RbAuCl4 possesses a bandgap of approximately 2.37 eV.

Another example is RbGeCl3, with a bandgap of 3.9 eV.